C₂₄H₆₆N₆O₃Bi₃I₁₇ (Eg = 1.59 eV) is a semiconductor.

The valence and conduction bands of NH₄Be₂BO₃F₂ are separated by around 8.12 eV.

KH₃(SeO₃)₂ has a 4.88 eV bandgap.

(NH₄)₂PtI₆ is a semiconductor with a bandgap of around 1.36 eV.

Eg(InOOH) = 3.7 eV.

For NH₄Zn₂BO₃Cl₂, the bandgap is 6.53 eV.